Experimental results

formula	value (lab-measured) [°C]
BaTiO3 (R3m): Ferroelectric Curie temperature (rhombohedral to cubic) with 13% of Ti replaced by Sn (Curie point 130 °C undoped)	27
BaTiO3 (R3m): Temperature at which rhombohedral ferroelectric order gives way to orthorhombic on heating, with 7% of Ti replaced by Sn (-64 °C undoped)	24